Band-gap energy
- NaSc(SeO₃)₂: 5.5 eV
- K₂V₃O₈: 0.5 eV